The energy gap is 10.5 eV in CaCl2, against 1.55 eV in Cs2FeAgCl6.